Some typical values of the band gap are 3.0 eV for Na6ZnSe4, 2.89 eV for NaInS1.5Se0.5, 2.6 eV for sodium bismuthate (NaBiO3) and 8.7 eV for sodium chloride (NaCl).